Band gap
- SmSF: 2.53 eV
- Tl3PS4: 2.2 eV